E_g(Sr2TiO4) = 3.52 eV. TiGa3 has a band gap of 0 eV. It is a metal. Li2TiTeO6 has a 3.67 eV band gap. The valence and conduction bands of Rb1.56Ni0.78Ti7.22O16 are separated by about 2.45 eV. The accepted value for the band gap of BaTiS3 is approximately 0.3 eV. TiSiRu2 is known to have a band gap of 0.24 eV.